Another example is ScPdSb, with a forbidden gap of about 0.23 eV.

Yttrium palladium borocarbide is a metallic conductor, and has no forbidden gap.

Y2PdGe3 has a forbidden gap of 0 eV. It is a metal.

Another example is GdPdBi, with a forbidden gap of 0.08 eV.